The conduction band of Sr2SnS5 lies around 2.38 eV above its valence band. Ba4Ga4SnSe12 and NaInSnS4 have forbidden gaps of 2.16 and 2.4 eV, respectively. With a forbidden gap of 4.24 eV, C16H22Cl6F2N2Sn is a wide-gap material. Ag2BaSnSe4 is characterized by a forbidden gap of 1.42 eV. For SmMo6Se8, the forbidden gap is zero. Sm2Ti2S2O5 is a semiconductor. Its forbidden gap is 2.0 eV. The forbidden gap of SmMo6S8 is 0 eV, as it is metallic. With a forbidden gap of 2.47 eV, CsCdSmSe3 is a semiconductor. It takes 5.0 eV to lift an electron across the forbidden gap of Sm2O3.